With a band gap of 2.8 eV, ZnCd3O4 is a semiconductor. It takes around 3.47 eV to lift an electron across the band gap of Na6ZnS4.